Table 3. Gap of some solids
Material	Eg (eV)
AgLaSiS₄ (P21/c)	3.33
ZrS₃	2.1